Measurements on Co9NiO10 (Fm-3m) yield a unit cell of a = 4.248 Å.
By experiment, one obtains for CeC2 (I4/mmm) a unit cell of a = 3.878 Å, c = 6.488 Å.
By experiment, one obtains for RbMnCuS2 (I4/mmm) a unit cell of c = 13.624 Å.
By experiment, one obtains for H6C5S4Br5 (P-1, 150 K) a unit cell of 18.07 Å³ per atom.
By experiment, one obtains for SrCu9Si4 (I4/mcm) a unit cell of a = 8.146 Å, c = 11.629 Å, 13.78 Å³ per atom.
Measurements on LuPt2In (Fm-3m, polycrystal, 295 K) yield a unit cell of a = 6.648 Å.
Measurements on MgCr1.6Rh0.4O4 (Fd-3m, cubic spinel solid solution, 300 K) yield a unit cell of a = 8.376 Å.
By experiment, one obtains for Fe2SiS4 (Pnma) a unit cell of a = 12.407 Å, b = 7.198 Å, c = 5.812 Å, 18.54 Å³ per atom.
By experiment, one obtains for C3H5O2N9 (P21/c, 173 K) a unit cell of 9.88 Å³ per atom.
By experiment, one obtains for C9H8NO3 (P-1, 100 K) a unit cell of 9.69 Å³ per atom.
Measurements on NaSmP2H4CO7 (P21/c, 100 K) yield a unit cell of 10.53 Å³ per atom.
Measurements on Na0.5Bi0.5WO4 (I41/a, tetragonal scheelite) yield a unit cell of a = 5.282 Å, c = 11.5 Å.
Measurements on NdVO3 (Pnma) yield a unit cell of b = 7.74 Å.
Measurements on Sr3Ru2O7 (I4/mmm, powder, 295 K) yield a unit cell of a = 3.887 Å, c = 20.732 Å.
By experiment, one obtains for Rb2AgPS4 (P-1) a unit cell of a = 6.6 Å, b = 6.856 Å, c = 10.943 Å.
Measurements on Ga9Ni13 (C2/m) yield a unit cell of 12.32 Å³ per atom.
By experiment, one obtains for La0.6Li0.4Ti0.8Al0.2O3 (P4/mmm, tetragonal layered A-site ordered perovskite, 300 K) a unit cell of a = 3.87 Å, c = 7.736 Å.
By experiment, one obtains for Cr2H10C2N2O7 (C2/c, 293 K) a unit cell of 9.43 Å³ per atom.
Measurements on GdHSe (P-6m2) yield a unit cell of c = 3.926 Å.
Measurements on NaBeAs (P63/mmc) yield a unit cell of a = 3.82 Å, c = 8.948 Å.
Measurements on Sr2TiMnO6 (Pm-3m) yield a unit cell of a = 3.86 Å.
By experiment, one obtains for LaRhC2 (P41, powder, tetragonal CeRhC2-type) a unit cell of a = 3.97 Å, c = 15.331 Å.
By experiment, one obtains for NaZr2AgF11 (P-1) a unit cell of 14.99 Å³ per atom.
Measurements on Zn0.4858Cd0.5142S (P63mc) yield a unit cell of a = 3.983 Å, c = 6.494 Å.